For ThPt2, the energy gap is zero.

PtSb is a metallic conductor, and has no energy gap.